Table 5. Band gap of some solids
Material	Eg (eV)
Li2Pd3B	0
TmSbPd	0.09